The band gap is 2.1 eV in UO₂, against 0.05 eV in UFe₄P₁₂. UPdIn is metallic, so its band gap is 0 eV. Ru₂UZn₂₀ has no band gap: it is a metal. UNi₂Si₂ is metallic, so its band gap is 0 eV. UN has no band gap: it is a metal.